It takes approximately 2.7 eV to lift an electron across the band gap of NaYbS2. Consider ytterbium telluride, which has a band gap of around 1.8 eV. CeYbS3 ($E_g$ = 1.3 eV) is a semiconductor. The band gap in Yb(MnSb)2 amounts to 0.4 eV. The band gap of ytterbium monoarsenide is 0 eV, as it is metallic. Another example is YbV2BiO8, with a band gap of 2.6 eV. Ytterbium(II) sulfide (YbS) is a semiconductor whose band gap is approximately 1.0 eV. Ytterbium is a metallic conductor, and has no band gap. YbPd is a metallic conductor, and has no band gap. Ytterbium(III) sulfide (Yb2S3) has a band gap of 2.38 eV.